composition, source, electron affinity [eV]
"CuSbS2 (Pnma, film, chalcostibite)", lab-measured, 3.4
"ZnO (P63mc, film, wurtzite)", lab-measured, 4.5
"CsK2Sb (Fm-3m, film)", lab-measured, 1.1